Cu
Band gap: 0 eV

Rb1.54Cu0.77Ti7.23O16
Band gap: 2.35 eV

CuAuSe4
Band gap: 0.52 eV

Cu0.55Ag0.4InTe2
Band gap: 0.89 eV

BaCu2Ge0.3Sn0.7Se4
Band gap: 1.57 eV

Al2Cu
Band gap: 0 eV